Measured properties

| composition | value [Oe], measured |
|---|---|
| MnO2 (I4/m, nanostructure, (110) face): Coercive field at 5 K of the weak ferromagnetism, attributed to net surface spins on an antiferromagnetic core, in alpha-MnO2 nanowires 30 nm wide with (110) side faces. These are wires, not films; wires about 20 nm wide with (210) faces give only about 154 Oe | 3667 |